Some typical values of the band-gap energy are 3.87 eV for Li3VO4 and 3.21 eV for Lu0.5Pr0.5VO4.